Band-gap energy
- Cs: 0 eV
- CsPbCO₃F: 4.15 eV
- CsAgCl₂: 4.17 eV
- Cs₂PtCl₆: 2.16 eV